Values from experiment

compound	unit cell (measured)
C8H6Cl4CuN4 (P21/c, 123 K)	a = 3.718 Å, b = 9.837 Å
CaV3O7 (Pnma, 137 K)	a = 10.413 Å, b = 10.37 Å, c = 5.289 Å, 12.98 Å³ per atom
Nb2Ge0.8As0.2C (P63/mmc, 293 K)	a = 3.263 Å, c = 12.315 Å
LuInAu2 (Fm-3m)	a = 6.822 Å
Al0.175Ti0.275V0.275Nb0.275 (Im-3m, bcc solid solution)	a = 3.194 Å
Cs3Sb4F15 (P21/c, 295 K)	12.75 Å³ per atom
NaBePO4 (P21/c)	10.65 Å³ per atom
YWB4 (Pbam)	a = 6.03 Å, b = 11.651 Å, c = 3.606 Å
PNF2 (Cmc21, 217 K)	a = 8.69 Å, b = 5.38 Å, c = 4.86 Å
C7H9NO2 (P-1, 294 K)	8.81 Å³ per atom
Co0.08Fe0.92Si (P213)	a = 4.482 Å
ScNb(PbO3)2 (Pm-3m)	a = 4.08 Å
ZrSi (Pnma)	a = 6.968 Å, b = 3.778 Å, c = 5.291 Å, 17.41 Å³ per atom
Sm3NiGaS7 (P63, powder)	c = 6.093 Å
CsAuS2O8 (P21/c)	16.11 Å³ per atom
C2H5O2N (P31, 100 K)	a = 6.982 Å, c = 5.475 Å, 7.71 Å³ per atom
Ba3GaS4Cl (Pnma, 153 K)	a = 12.264 Å, b = 9.557 Å, c = 8.427 Å, 27.44 Å³ per atom
Mg0.9525Fe0.04Al0.055Si0.9525O3 (Pnma, doped, orthorhombic perovskite (Pbnm), Pbnm setting, 300 K)	a = 4.937 Å, b = 6.918 Å, c = 4.781 Å
CoTa1.4Nb0.6O6 (P42/mnm)	a = 4.739 Å, c = 9.168 Å
Mg3Pt (P63/mmc)	a = 4.577 Å, c = 8.322 Å, 18.87 Å³ per atom
Mn0.7Fe0.3Al2O4 (Fd-3m, 295 K)	a = 8.205 Å
LiBeP (P4/nmm)	a = 3.617 Å, c = 6.032 Å
K8ThMo6O24 (P-1, 293 K)	16.64 Å³ per atom
C6H8B2F2O5 (Cccm, 100 K)	a = 12.207 Å, b = 7.329 Å, c = 10.081 Å
YbCoGe (Pnma)	a = 6.717 Å, b = 4.039 Å, c = 7.268 Å
Zn8Ag5 (I-43m)	a = 9.33 Å, 15.62 Å³ per atom
RbZn4As3 (P4/mmm, 200 K)	a = 4.171 Å, c = 10.355 Å, 22.52 Å³ per atom
TaFeSi (Pnma, powder)	c = 7.091 Å
Tb0.5La0.5Cu2 (Imma, 300 K)	a = 4.381 Å, b = 7.057 Å, c = 7.416 Å
H9C6IBr2N2 (P-1, 293 K)	13.57 Å³ per atom
Ce4Se3O4 (Amm2, 293 K)	a = 8.514 Å, b = 4.048 Å, c = 12.968 Å, 20.32 Å³ per atom
InCo3SnS2 (R-3m, 298 K)	a = 5.319 Å, c = 13.48 Å